Some typical values of the band gap are 10.5 eV for calcium chloride (CaCl2), 4.3 eV for calcium pyroniobate, 0.24 eV for Ca2Os2O7, 0 eV for Ca5C60, 3.93 eV for ScCuCa0.05O2, 0 eV for CaPtSi3, 1.7 eV for dicalcium cuprate (Ca2CuO3), 4.96 eV for Ca2Si5N8, 1.55 eV for cadmium silicon arsenide (CdSiAs2) and 0.23 eV for Cd0.2995Hg0.7005Te.